| Crystal | E_g (eV) |
|---|---|
| sodium antimonate (NaSbO₃) | 3.6 |
| NaMo₆S₈ | 0 |
| NaSnP | 0.95 |
| NaSb | 0.82 |
| Na₂Ba₆Si₄₆ | 0 |
| Na₃In₂P₃ | 1.27 |
| Na₂KSb | 1.0 |
| NaHfCuSe₃ | 1.3 |
| sodium bismuthate | 2.6 |
| NaSnAsS₄ | 2.17 |